| compound | band gap [eV], measured |
|---|---|
| Mg2PN3 (Cmc21, powder, diffuse reflectance) | 5.0 |
| Pb0.93Hg0.07Te (Fm-3m, optical absorption) | 0.27 |
| SbSI (Pnma, nanostructure, orthorhombic, paraelectric, diffuse reflectance spectroscopy, 296 K) | 1.86 |
| BaSnO3 (Pm-3m, film, optical transmission) | 3.09 |
| V2Cu3O8 (P-1, powder, diffuse reflectance) | 2.18 |
| CsPbBr1.2Cl1.8 (Pnma, diffuse reflectance) | 2.65 |
| Al0.11Ga0.89As (F-43m, zincblende alloy, photoluminescence, 1.8 K) | 1.7 |
| TaCu3S4 (P-43m, powder, optical spectroscopy) | 2.83 |
| CdTe (F-43m, film, optical absorption) | 1.58 |
| Ag2WO4 (Pnn2, nanostructure, orthorhombic, UV-vis diffuse reflectance) | 3.1 |
| TiO2 (I41/amd, nanostructure, anatase (trace brookite), UV-vis diffuse reflectance) | 3.16 |
| Al2In3P5 (P63mc, photoluminescence, 300 K) | 2.23 |